Take the bandgap of RbWTaO₆ to be 3.8 eV. It takes 2.5 eV to lift an electron across the bandgap of CoCr₂O₄.